With a band gap of approximately 3.7 eV, CsGdZnS3 is a wide-gap material. Take the band gap of Cs2InAgBr6 to be approximately 2.36 eV. How wide is the band gap in CsZnDyTe3? It's about 2.12 eV. The band gap in cesium molybdenyl iodate (CsMoO3(IO3)) amounts to approximately 3.1 eV.